What is the gap of K₂V₃O₈? It is 0.5 eV. Vanadium mononitride has a gap of 0 eV. It is a metal. Vanadium tetrasulfide (VS₄) has a gap of about 1.0 eV. Uranium dibismuthide (UBi₂) is metallic, so its gap is 0 eV. The gap of AlPtU is 0 eV, as it is metallic. For URuGa, the gap is zero.